{"formula": "CeO2 (Fm-3m): La-O nearest-neighbour bond length in CeO2 with 5% of the Ce replaced by La", "source": "measured", "value [A]": 2.46}
{"formula": "PdSe2 (Pbca, powder, 295 K): In-plane lattice constant a at a hydrostatic pressure of 2.3 GPa, down from 5.7452 A at ambient pressure", "source": "measured", "value [A]": 5.7341}
{"formula": "CoSb3 (Im-3, 293 K): Cubic lattice constant compressed by a pressure of 4.5 GPa at 293 K, down from 9.0206 A at 0.1 GPa in the same run", "source": "measured", "value [A]": 8.8871}
{"formula": "InN (P63mc, film): Mean In-N nearest-neighbour bond length with 76% of the In in InN replaced by Ga (uncertainty 0.01 A; 2.15 A in pure InN)", "source": "measured", "value [A]": 2.09}
{"formula": "FeSe2 (Pnnm, 197 K): Lattice constant a (Pnnm) at 197 K under 3.68 GPa, the warm end of a cooling run at nearly constant pressure (4.7446 A at 116 K and 3.64 GPa; the authors judge the change on cooling to be within uncertainty)", "source": "measured", "value [A]": 4.751}
{"formula": "GaN (P63mc, film): Mn-N nearest-neighbour bond length for Mn substituting Ga in wurtzite GaN, below 1% Mn, at room temperature (uncertainty 0.01 A; longer than the host Ga-N bond)", "source": "measured", "value [A]": 1.99}
{"formula": "AlF3 (R-3c, powder, 295 K): Hexagonal lattice constant c of R-3c AlF3 compressed to 49.3 GPa, down from 12.4456 Å at ambient pressure", "source": "measured", "value [A]": 11.96}
{"formula": "ReO3 (Pm-3m, powder): Approximate lattice constant c of the hexagonal P6322 polymorph of ReO3, made from cubic Pm-3m ReO3 at high pressure and temperature, at room temperature and ambient pressure", "source": "measured", "value [A]": 4.48}
{"formula": "AlF3 (R-3c, powder, 295 K): Hexagonal lattice constant a when compressed to 39.1 GPa (4.9295 Å at zero pressure)", "source": "measured", "value [A]": 4.239}
{"formula": "Bi2TeSe2 (R-3m, powder): Lattice constant a (hexagonal axes) of rhombohedral Bi2Se2Te compressed to 9.1 GPa", "source": "measured", "value [A]": 4.0142}
{"formula": "K2PdCl4 (P4/mmm, 290 K): Pd-halogen bond length, averaged over the disordered Cl/Br site, with 36% of the Cl replaced by Br (2.313 A in pure K2PdCl4)", "source": "measured", "value [A]": 2.375}
{"formula": "GaS (P63/mmc): (004) plane spacing, a quarter of the c axis, of undoped GaS, the reference for a series in which Se replaces S", "source": "measured", "value [A]": 3.87}